ZrNi4Al (F-43m, powder) | measured | unit cell a = 6.748 Å
TmB2C2 (P4/mbm) | measured | unit cell a = 5.327 Å, c = 3.474 Å, 9.86 Å³ per atom
RuAs (Pnma, powder) | measured | unit cell a = 5.717 Å, b = 3.338 Å, c = 6.313 Å
Co1.1MnGa1.9 (F-43m) | measured | unit cell a = 5.839 Å
Mn0.9Zn0.1CoGe (P63/mmc, 295 K) | measured | unit cell a = 4.056 Å
Zn0.64Cd0.36Te (F-43m, film) | measured | unit cell a = 6.232 Å
NaPtF6 (R-3, 100 K) | measured | unit cell c = 14.772 Å
CCl3 (Pnma, 10 K) | measured | unit cell a = 11.168 Å, b = 9.985 Å, c = 6.31 Å, 21.99 Å³ per atom
Sb6Te5Se4 (R-3m) | measured | unit cell a = 4.165 Å, c = 29.793 Å
H6C6SO2 (P21/c, 293 K) | measured | unit cell 11.12 Å³ per atom
MgScAlO4 (R-3m) | measured | unit cell a = 3.243 Å, c = 25.085 Å
La2NbVO8 (I41/a) | measured | unit cell a = 5.327 Å, c = 11.716 Å
CaCo1.7Fe0.3As2 (I4/mmm, collapsed tetragonal ThCr2Si2-type, 5.5 K) | measured | unit cell a = 3.944 Å, c = 10.35 Å
SnPH5C6O3 (Cc, 293 K) | measured | unit cell 12.30 Å³ per atom
CdC2N10H6Cl2 (P21/c, 296 K) | measured | unit cell 11.79 Å³ per atom
TiSe2 (P-3m1, 1T high-temperature phase, 300 K) | measured | unit cell a = 3.539 Å, c = 6.008 Å